YHg3 is a metal, with no forbidden gap.

The valence and conduction bands of Y4O4Se2.83 are separated by 1.28 eV.

YPtIn has a forbidden gap of 0 eV. It is a metal.

What is the forbidden gap of LaS3Y? It is 2.0 eV.